The band gap of CeCoGe3 is 0 eV, as it is metallic.

EuCo2Si2 has no band gap: it is a metal.

Consider CoP3, which has a band gap of about 0.43 eV.

CsMgCl3 is an insulator whose band gap is about 8.5 eV.

Pb5(VO4)3Cl exhibits a band gap of around 2.99 eV.

$E_g$(Cs2NaVCl6) = 2.64 eV.